The valence and conduction bands of CaMg2AlN3 are separated by 3.54 eV.

CaLa2S4 is a semiconductor whose band gap is approximately 2.7 eV.

The band gap is 0.46 eV in Ca2Pb, against 0.33 eV in Ca2NiOsO6.

It takes 0.43 eV to lift an electron across the band gap of Ca5Ga2Sb6.

Ca3WO6 exhibits a band gap of around 3.6 eV.